Laboratory data

Researchers measured Co0.99Ta3S6 (P6322, for Co) and found that its ordered moment is 1.37 μB.

When CoFeMnAl (F-43m, for Co, 295 K) is measured, the ordered moment is 0.77 μB.